KI's band gap is around 6.2 eV.

AgI (wurtzite) has a band gap of 3.0 eV.

BiSeI has a band gap of about 1.32 eV.

TlPb2Br3I2 (E_g = 2.53 eV) is a semiconductor.